## Bi2Te3 (R-3m, rhombohedral, 300 K)
Measured results
highest zone-centre phonon: 133 cm⁻¹

## NiFe2O4 (Fd-3m, powder, spinel)
Measured results
highest zone-centre phonon: 700 cm⁻¹